| Crystal | Band gap (eV) |
|---|---|
| triiron silicide | 0 |
| Y4AlSiNO8 | 4.56 |
| CaGaSi | 0 |
| Cu2ZnSn0.5Si0.5S4 | 1.7 |
| NpNiSi2 | 0 |
| Er2Fe3Si5 | 0 |
| Al4SiC4 | 2.5 |
| iron thiosilicate | 1.54 |
| Tl4SiS4 | 2.2 |
| HfIrSi | 0 |